The band gap is 6.2 eV for potassium trifluoronickelate (KNiF3), 1.47 eV for CsNiI3, 0 eV for HfNi2Al and 0 eV for CeIn2Ni9.